Ni3Al
Energy gap: 0 eV

NiF2
Energy gap: 9.0 eV

NiC2(SN)2
Energy gap: 2.5 eV

CsNiI3
Energy gap: 1.47 eV

NiMn
Energy gap: 0 eV

Ni3Se4
Energy gap: 0 eV